Laboratory data

- CN (Pnnm, powder): Pressure derivative of the bulk modulus, B' = dB/dP (±0.2; positive means stiffening under compression), of Pnnm CN: third-order Birch fit (B0 = 400 GPa) to volumes measured on decompression from 65 to about 12 GPa: value (measured) 3.4 1
- GaSb (F-43m, polycrystal, 373 K): Bridgman parameter g = -(d ln kappa / d ln V) of the lattice thermal conductivity of as-crystallised polycrystalline GaSb at 373 K, under hydrostatic pressure of 0.15-0.35 GPa; positive means the conductivity rises on compression: value (measured) 9 1
- WS2 (P63/mmc, powder): Pressure derivative K0' = dK/dP of the bulk modulus of WS2 (positive means it stiffens under compression), from a third-order Birch-Murnaghan fit (K0 = 61 GPa) to room-temperature volumes up to 25.5 GPa; compressed without a pressure medium, so not strictly hydrostatic; uncertainty 0.3: value (measured) 9 1
- LaC2 (I4/mmm, powder, 295 K): Pressure derivative of the bulk modulus, B' = dB/dP at zero pressure, of tetragonal LaC2 from a Birch fit to cell volume against pressure up to 13 GPa at room temperature (positive means stiffening under compression; fitted together with B0 = 76.3 GPa; uncertainty 1.5): value (measured) 4.6 1
- InP (F-43m, 295 K): Pressure derivative B0' = dB/dP of the bulk modulus of zinc-blende InP, from a third-order Birch-Murnaghan fit to its volume against pressure at room temperature (with B0 = 74 GPa); positive means stiffening under compression: value (measured) 3.9 1
- Cd(GaS2)2 (I-4, powder): Pressure derivative of the bulk modulus, B0' = dB/dP (positive: stiffens on compression), from a Birch-Murnaghan fit for the defect-chalcopyrite phase (stable to 17 GPa) with B0 = 64 GPa: value (measured) 4.1 1
- NaCl (Fm-3m, polycrystal, 295 K): Bridgman parameter g = -dln(thermal conductivity)/dln(volume) under pressure (positive where compression raises the conductivity), of the rock-salt phase, fitted up to about 30 GPa at room temperature: value (measured) 5.5 1
- Mg (P63/mmc, powder, 300 K): Pressure derivative K' of the bulk modulus in a Vinet fit to the volume of hcp Mg against pressure at 300 K, up to the bcc transition (K0 = 30.9 GPa, V0 fixed at 23.1495 A^3 per atom): value (measured) 4.56 1
- SiO2 (P3221): Isotropic Poisson's ratio (Voigt-Reuss-Hill) of SiO2 in the alpha-cristobalite (P41212) structure at room temperature; the value itself, negative (auxetic), against +0.084 for quartz (P3221): value (measured) -0.164 1
- LaSe (Fm-3m, powder): Pressure derivative of the bulk modulus, B' = dB/dP, of rock-salt LaSe from its measured pressure-volume curve (positive means it stiffens under compression); uncertainty 0.3: value (measured) 4.7 1
- CuI (F-43m, 240 K): Mode Grüneisen parameter of the zone-centre TO phonon at 240 K, -dln(frequency)/dln(V) (positive means the mode stiffens under pressure), from hydrostatic pressure shifts and a temperature-dependent bulk modulus from earlier work: value (measured) 2.4 1
- Al2O3 (R-3c, 4.2 K): Ground-state g factor along the c axis of dilute V3+ (spin 1) on the Al site of corundum: value (measured) 1.92 1
- InN (P63mc): Axial ratio c/a of wurtzite InN compressed to about 15 GPa, down from 1.613 at ambient pressure: value (measured) 1.597 1
- Na (Im-3m, 298 K): Thermodynamic Grüneisen parameter (dimensionless, not the expansion coefficient) of bcc sodium at 298 K under a hydrostatic pressure of 20 kbar, down from 1.21 at zero pressure: value (measured) 0.96 1
- Ir (Fm-3m, powder, fcc): B0' at ambient pressure, third-order Birch-Murnaghan: value (measured) 5.3 1
- Mo (Im-3m, body-centred cubic): K' from ultrasonics: value (measured) 4.46 1